GaSe (P-6m2): Sulfur fraction x in GaSe(1-x)S(x) at which the c lattice constant changes discontinuously, ascribed to the change from the epsilon stacking of GaSe to the beta stacking of GaS by measurement -> value 0.25 mole fraction x of S